Table 6. Forbidden gap of some solids
Material	E_g (eV)
Sb₂PbO₆	3.54
NaSbSe₂	1.3
Al0.4Ga0.6Sb	1.16
RuSb	0
Ca₅Ga₂Sb₆	0.43
SbSI	1.84
Cu2.95SbSe4	0.29
Li₃Sb (hexagonal)	1.0
HoNi0.92Sb	0.15
InSbSe₃	1.1